Band gap
- Sb4Cl2O5: 3.4 eV
- CsSnBr0.99Cl2.01: 2.42 eV
- Gd3WO6Cl3: 3.65 eV
- SnCl2: 3.9 eV
- BaBiClO2: 3.71 eV
- Sr2ZnO2Cl2: 3.66 eV
- Cs2BiAgCl6: 2.77 eV
- WO2Cl2: 2.8 eV
- Cs3Sb2Cl9: 3.0 eV
- CsTl0.9Cl3: 2.5 eV